Measured properties

Researchers measured RhS2 (Pa-3) and found that its unit cell is a = 5.57 Å, 14.40 Å³ per atom.

When KLiB8O13 (P21/c, 296 K) is measured, the unit cell is 10.27 Å³ per atom.

Researchers measured Y11Ni4In9 (Cmmm, polycrystal) and found that its unit cell is b = 21.497 Å.

Researchers measured GdWClO4 (C2/m) and found that its unit cell is c = 6.889 Å.

When Ca4FeN4 (Ibca, orthorhombic Ibca) is measured, the unit cell is a = 6.903 Å, b = 6.919 Å, c = 22.552 Å.

When SeO2 (P42/mbc) is measured, the unit cell is a = 8.37 Å, c = 5.061 Å, 14.77 Å³ per atom.

Researchers measured Ba2B10O17 (P-1, 296 K) and found that its unit cell is 10.64 Å³ per atom.

Researchers measured Li6NiCl8 (Fm-3m, powder) and found that its unit cell is a = 10.235 Å.

When CaCuP0.8As0.2 (P63/mmc) is measured, the unit cell is a = 4.085 Å, c = 7.822 Å.

Researchers measured LaH2 (Fm-3m) and found that its unit cell is a = 5.646 Å, 15.00 Å³ per atom.

When Ca3WO5Cl2 (Pnma) is measured, the unit cell is a = 11.82 Å, b = 5.587 Å, c = 11.132 Å.

Researchers measured Pd2.920Au0.148Sn0.932 (Pm-3m) and found that its unit cell is a = 3.982 Å.